The conduction band of Sr2InSbO6 lies about 4.2 eV above its valence band. Ruthenium diantimonide is a narrow-gap material with a gap of about 0.3 eV. It takes 2.41 eV to lift an electron across the gap of Gd4GaSbS9. PbSbO2I is characterized by a gap of around 2.48 eV.